E_g(Cu0.55Ag0.4InTe2) = 0.89 eV. Sr₂Cu(ClO)₂ and CuGa0.3Al0.7O2 have energy gaps of 2.0 and 2.1 eV, respectively. What is the energy gap of Ca₂CuO₂Cl₂? It is 2.04 eV. With an energy gap of 1.42 eV, CuGaSnSe₄ is a semiconductor. CuI (E_g = 3.0 eV) is a semiconductor.